In0.14Ga0.86Sb exhibits a band gap of about 0.55 eV.

The valence and conduction bands of gallium monoarsenide are separated by 1.42 eV.

For Ga0.25Al0.75As, the band gap is about 2.0 eV.

Zn0.9Mn0.1Ga2Se4 is a semiconductor. Its band gap is 2.34 eV.

The valence and conduction bands of PbGa2GeS6 are separated by around 2.37 eV.

How wide is the band gap in Li0.5Ag0.5GaSe2? It's about 2.2 eV.